It takes around 1.59 eV to lift an electron across the band gap of Cu6GeWSe8.

For CsSn0.66Ge0.34Br3, the band gap is 1.9 eV.

YFe2Ge2 is a metallic conductor, and has no band gap.

MgGeP2 ($E_g$ = 2.0 eV) is a semiconductor.

What is the band gap of ZnGa2GeN4? It is 3.02 eV.

LaNi2Ge2 has a band gap of 0 eV. It is a metal.